RbCuZrS₃
Band-gap energy: 1.44 eV

Pb₉As₄S₁₅
Band-gap energy: 1.6 eV

K₂Sn₂S₅
Band-gap energy: 2.36 eV

zinc aluminum sulfide
Band-gap energy: 3.42 eV

mercury thiochromite (HgCr₂S₄)
Band-gap energy: 1.4 eV

CuLa₃GeS₇
Band-gap energy: 2.57 eV

PbTe0.6Se0.35S0.05
Band-gap energy: 0.31 eV

AsSBr
Band-gap energy: 2.5 eV

NaSn0.5Mn0.5S2
Band-gap energy: 0.7 eV

BaScCuS₃
Band-gap energy: 2.06 eV